Ga0.4In1.6Se3 has a band gap of 2.04 eV.

$E_g$(Ga2.25As0.75Se2.25) = 1.7 eV.

The band gap in CeSbSe2O amounts to around 0.6 eV.

It takes 3.2 eV to lift an electron across the band gap of Hg3Se2Cl2.

The valence and conduction bands of Cd0.37Zn0.63Se are separated by about 2.23 eV.

The band gap in MnSb2Se4 amounts to 0.31 eV.